Measured properties

BaSr4Nb4O15 (P-3m1, 95% dense) | measured | static permittivity 45
Ga2O3 (C2/m, monoclinic beta, along c) | measured | static permittivity 12.35
MgO (Fm-3m) | measured | static permittivity 9.95
PbO (Pbcm, powder, 300 K) | measured | static permittivity 35